With an energy gap of approximately 3.5 eV, CdI2 is a wide-gap material.

BaBrI (E_g = 5.58 eV) is an insulator.

SbI3 is a semiconductor. Its energy gap is around 2.3 eV.

Sn2SbS2I3 is a semiconductor with an energy gap of approximately 1.5 eV.

Take the energy gap of K2TeI6 to be about 1.38 eV.

Pb2.8SBr1.8I1.9 (E_g = 2.29 eV) is a semiconductor.

Consider Sc(IO3)3, which has an energy gap of 4.52 eV.

Bi2ClIO2 is a semiconductor whose energy gap is approximately 1.86 eV.

The conduction band of AgH3C4IN lies around 2.92 eV above its valence band.

What is the energy gap of SbTeI? It is around 1.28 eV.